How wide is the band gap in Ba3Ta2Se9? It's approximately 1.6 eV.

Ta3Al is a metal, with no band gap.